Band gap
- PbTe0.55Se0.35S0.1: 0.32 eV
- Hg0.8Cd0.2Te: 0.17 eV
- La2TeO6: 4.3 eV
- ZnGa2Te4: 1.35 eV
- Te2I: 0.69 eV
- Hg3Te2Br2: 2.7 eV